Bandgap
- K(NiSe)2: 0 eV
- KB3P2S10: 3.49 eV
- K2Ti6O13: 3.5 eV
- Bi2K: 0 eV
- K2TiCu2S4: 2.04 eV
- K2SiF6: 9.6 eV